Ir3Si5 possesses a bandgap of 1.2 eV. $E_g$(IrSe2) = 1.0 eV. The bandgap of CaIr2 is 0 eV, as it is metallic. What is the bandgap of CeIrIn5? It has none, as it is a metal. GeHfIr is a metal ($E_g$ = 0 eV). Na2IrO3 is a narrow-gap material with a bandgap of approximately 0.42 eV. What is the bandgap of CeIrSi3? It has none, as it is a metal. What is the bandgap of Zr3Ir? It has none, as it is a metal. UIrGa has no bandgap: it is a metal. Ir3Th7 is a metallic conductor, and has no bandgap.